Measured properties

[measured] CaMnO3 (Pnma, powder): unit cell = a = 5.279 Å, b = 7.444 Å, c = 5.258 Å
[measured] Mn2.685Ni0.655Al10 (P63/mmc, 296 K): unit cell = a = 7.601 Å, c = 7.819 Å
[measured] C6H3O6N5 (Pca21, 93 K): unit cell = a = 13.344 Å, b = 7.01 Å, c = 9.363 Å, 10.95 Å³ per atom
[measured] BaTl2Hg2 (P42/mnm, 293 K): unit cell = a = 10.593 Å, c = 5.159 Å, 28.95 Å³ per atom